Table 8. Bandgap of some solids
Material	E_g (eV)
GdBrH2	2.66
Cs2Sn0.5Ti0.5Br6	1.82
Cs3Bi0.8Sb1.2Br9	2.45
PbBr2	4.23